Ba₂ZnTeO₆'s bandgap is 3.52 eV.

LiBa₂InS₄'s bandgap is 3.05 eV.

Going from Ba₂GaSe₄ to BaSr₂Sc₂Cu₂S₂O₅, the bandgap rises from 1.63 eV to 3.21 eV.